Eg(InBO₃) = 5.3 eV.

What is the bandgap of Ba₃In₂O₆? It is approximately 2.8 eV.

Sr₂InO₃CuS possesses a bandgap of 2.29 eV.

InGaZnO₄ is a wide-gap material whose bandgap is 3.5 eV.

Ga0.2In0.8P is known to have a bandgap of approximately 1.54 eV.

How wide is the bandgap in Hg₅In₂Te₈? It's approximately 0.7 eV.